Band-gap energy
- Cu3NbS3.2Se0.8: 2.43 eV
- Nb3Al2N: 0 eV
- Nb2SnO6: 2.3 eV
- Nb0.1Ti0.9: 0 eV
- LiNb0.94Ta0.06O3: 3.87 eV
- NbTe4: 0 eV
- Nb21S8: 0 eV
- PbBi2Nb2O9: 2.88 eV
- ScNbO4: 4.8 eV
- Nb3Rh: 0 eV